With a forbidden gap of around 1.49 eV, Nb3Se5Cl7 is a semiconductor. The accepted value for the forbidden gap of Re6Se8Cl2 is 1.58 eV. CsPbBr1.5Cl1.5 is characterized by a forbidden gap of approximately 2.72 eV. CuAlBrCl3 is known to have a forbidden gap of approximately 4.39 eV.